dizinc titanate
Band gap: 3.44 eV

CaZn2N2
Band gap: 1.9 eV

Zn2Mo3O8
Band gap: 1.9 eV

Cs2ZnSn3Se8
Band gap: 2.12 eV